Some typical values of the band gap are 3.3 eV for Ba2CdTeO6, 0.2 eV for Ge(BiTe2)2, 1.04 eV for Cu2Te and 0 eV for Sc6FeTe2.